It takes around 1.47 eV to lift an electron across the forbidden gap of Tl2TeI6. With a forbidden gap of 2.19 eV, Tl2In2SeS3 is a semiconductor. Take the forbidden gap of Tl0.8In0.8Sn0.2Se2 to be 1.79 eV. Tl2CdGeSe4 ($E_g$ = 1.71 eV) is a semiconductor. The accepted value for the forbidden gap of Tl3AsS4 is approximately 1.8 eV. The accepted value for the forbidden gap of HgTlS2 is 1.28 eV. Thallium selenoiodide (Tl6SeI4) possesses a forbidden gap of 1.86 eV. The forbidden gap of Bi6Tl3 is 0 eV, as it is metallic. Another example is thallium iodide (TlI), with a forbidden gap of about 2.8 eV. Thallic oxide (Tl2O3) ($E_g$ = 1.4 eV) is a semiconductor.